Going from AuSe to Cd0.45Mg0.55Se, the gap rises from 0.6 eV to 2.82 eV.